Take the band gap of VI3 to be 0.7 eV.

The valence and conduction bands of ZrV2O7 are separated by 2.05 eV.

ScV0.4P0.6O4 has a wider band gap (3.61 eV) than Ti0.993V0.007O2 (3.18 eV).